Sodium tetratungstate is a wide-gap material. Its bandgap is around 3.1 eV. Cs2WO1.3Cl4.7 is characterized by a bandgap of 1.35 eV. Another example is CuBi(WO₄)₂, with a bandgap of 1.8 eV. Another example is lanthanum tungsten nitride (LaWN₃), with a bandgap of approximately 1.2 eV.